How wide is the band gap in copper tungstate (CuWO4)? It's around 2.3 eV.

RbHfCuSe3 has a 1.2 eV band gap.

What is the band gap of YbCuAl? It has none, as it is a metal.

The band gap of Cu6Ge6O18 is about 3.47 eV.